Pb₃Sb₈S₁₅ is a semiconductor with a band gap of 1.6 eV.

Another example is Cs3Bi0.8Sb1.2Br9, with a band gap of approximately 2.45 eV.

Cs(SbS₂)₂ (Eg = 2.05 eV) is a semiconductor.

Pb₅Sb₄S₁₁'s band gap is approximately 1.32 eV.

The valence and conduction bands of Cs₄CuSb₂Cl₁₂ are separated by 1.0 eV.

Ga0.917In0.083As0.079Sb0.921 possesses a band gap of 0.62 eV.